The band gap of Cu0.55Ag0.4InTe2 (0.89 eV) is narrower than that of CuTeBr (1.4 eV).

Another example is Ag₂SnTe₃, with a band gap of 0.08 eV.

With a band gap of approximately 0.6 eV, AgTlTe₂ is a semiconductor.